Pr4Se3O4
Forbidden gap: 1.87 eV

CuGa0.95In0.05Se2
Forbidden gap: 1.65 eV